Table 3. Gap of some solids
Material	Eg (eV)
rubidium bromide	7.4
CsSnBrCl₂	2.42
BiI0.3Br0.7	0.2
caesium antimony bromide (Cs₃Sb₂Br₉)	2.36
Re₆S₈Br₂	1.7
CsPbBr2.4Cl0.6	2.41